Table 8. Gap of some solids
Material	E_g (eV)
Na6Cd7S10	2.62
CdGa4Sb4Te	0.8